Caesium sodium bismuth chloride (Cs₂NaBiCl₆) has a wider energy gap (3.42 eV) than sodium tetrathiostannate (Na₄SnS₄) (3.25 eV). NaBiMo1.5W0.5O8 has a 3.13 eV energy gap. The energy gap in NaRhO₂ amounts to 1.8 eV.